The gap of VC is 0 eV, as it is metallic. For V6C5, the gap is zero. RbCu2VS4 exhibits a gap of about 1.45 eV. For Pb2VO2(SeO3)2Cl, E_g = 2.41 eV. The accepted value for the gap of V2O5 is approximately 2.24 eV. What is the gap of V5Ge3? It has none, as it is a metal. U6Ni has a gap of 0 eV. It is a metal. U3F12(H2O) possesses a gap of 3.8 eV. UPd2In is a metal, with no gap. UB2 is a metal (E_g = 0 eV).